Band gap
- Y4Ti(SeO)4: 0.32 eV
- Ag2BiO3: 1.25 eV
- MnO2 (β): 0.26 eV
- MnO: 3.6 eV